Zinc silicon diarsenide (ZnSiAs2) has a 1.7 eV band gap. Zn0.1Cd0.9Te0.1S0.9's band gap is approximately 2.16 eV. K2ZnSe2 has a 3.4 eV band gap. Sr(ZnSb)2's band gap is 0.27 eV.